Table 7. Band gap of some solids
Material	E_g (eV)
TaV2	0
VTa3S6	0
NaV2O5	0.9
KV3Sb5	0
Ba2V2O7	3.09
VC	0